Mo4P3 is a metal, with no band gap. NaGe3P3 has a 2.06 eV band gap. Rb3Ti3P5O20 possesses a band gap of 3.54 eV. Cs3AuP2Se8 is a semiconductor with a band gap of about 2.24 eV. Ag5P(S2Cl)2 (Eg = 2.71 eV) is a semiconductor. P (black) possesses a band gap of approximately 0.3 eV.